The band gap of K₂Cd₂Te₃ (1.93 eV) is narrower than that of dicesium telluride (3.3 eV). $E_g$(tin telluride) = 0.18 eV. In₂Mo₆Te₆ has a band gap of 0 eV. It is a metal.